LiInSe2 has a 2.86 eV energy gap.

Cu2ZnSnSe4 is characterized by an energy gap of around 1.0 eV.

For CuGaSSe, Eg = 2.08 eV.

Cs3AuP2Se8 has an energy gap of approximately 2.24 eV.

CuInS0.8Se1.2 is a semiconductor with an energy gap of around 1.09 eV.

The valence and conduction bands of K2Ag2SnSe4 are separated by approximately 1.8 eV.

The accepted value for the energy gap of ZnIn2Se4 is 1.82 eV.

It takes approximately 0.7 eV to lift an electron across the energy gap of CrSbSe3.

The energy gap in Li2BaSiSe4 amounts to around 2.47 eV.

CdGa2S2Se2 possesses an energy gap of 2.67 eV.